CeIr3 is a metal, with no band gap.

For Be5Ir, the band gap is zero.

Ir2Th has no band gap: it is a metal.

The band gap of Ge5Ir3La2 is 0 eV, as it is metallic.

B2Ir3La is a metal (Eg = 0 eV).

Ir3Si5's band gap is approximately 1.2 eV.

IrSi3 is a metal (Eg = 0 eV).

What is the band gap of IrGe? It has none, as it is a metal.

IrW3 is a metallic conductor, and has no band gap.

What is the band gap of Y3Ir? It has none, as it is a metal.